What is the energy gap of Hg₃Zr? It has none, as it is a metal.

BaHf0.365Zr0.635S3 is characterized by an energy gap of 1.89 eV.